The band gap is 2.7 eV for Hg3Te2Br2, 0 eV for iridium ditelluride (IrTe2), 0.38 eV for bismuth telluride iodide, 1.8 eV for GaTe0.65Se0.35, 2.42 eV for ZnSe0.91Te0.09, 2.3 eV for ZnSe0.5Te0.5, 1.28 eV for antimony telluroiodide (SbTeI), 1.61 eV for Cd0.97Be0.03Te, 0.3 eV for PbSe0.5Te0.5 and 1.2 eV for NaScTe2.